Sr2Ni0.6Zn0.4TeO6 ($E_g$ = 3.8 eV) is a wide-gap material.

How wide is the band gap in Sr₃GeOSe₄? It's 3.52 eV.